For VO2, the forbidden gap is about 0.65 eV.

The forbidden gap of Zr4Rh2O is 0 eV, as it is metallic.